Mn2Au is a metal, with no bandgap.

For Au5Sn, the bandgap is zero.